The band gap of Cs₄MnSb₂Cl₁₂ is about 2.98 eV.

For ErPdSb, Eg = 0.28 eV.

USb₂ is a metal, with no band gap.

TmSbPd is a narrow-gap material. Its band gap is about 0.09 eV.

For Cs3Bi0.8Sb1.2Br9, Eg = 2.45 eV.

Ga0.878In0.122As0.113Sb0.887 is a semiconductor with a band gap of around 0.58 eV.

Co(SbO₃)₂ has a 1.82 eV band gap.

PdSb has a band gap of 0 eV. It is a metal.

For LaSbSe₂O, Eg = 1.0 eV.

Consider CuSbS₂, which has a band gap of 1.5 eV.